Values from experiment

Researchers measured CaGaGe (P63/mmc) and found that its unit cell is a = 4.225 Å, c = 17.315 Å, 22.31 Å³ per atom.